Reported measurements

## MnCO3 (R-3c): Net spontaneous (weak ferromagnetic) moment per mole of MnCO3, in the basal plane, left by slight canting of the nearly antiparallel Mn sublattices, extrapolated to 0 K; this is the small uncompensated moment, not the moment of a Mn atom
Measured results
value: 188 emu/mol